PuB2C has a band gap of 0 eV. It is a metal. MoC0.5B0.5 has no band gap: it is a metal. Ta2AlC is a metal (Eg = 0 eV). The band gap in Rb2HC3N3O3 amounts to approximately 4.96 eV.